It takes approximately 1.49 eV to lift an electron across the band gap of GeS0.79Se0.21. Ag₈GeTe₆ exhibits a band gap of approximately 0.43 eV.